K₂Hg₆S₇
Band gap: 1.51 eV

Cu2GeS2.4Se0.6
Band gap: 1.57 eV

CsLaGeS₄
Band gap: 3.6 eV

Yb₂S₃
Band gap: 2.38 eV